| Material | Band gap (eV) |
|---|---|
| ScCuS2 | 2.05 |
| KSc(SeO3)2 | 5.4 |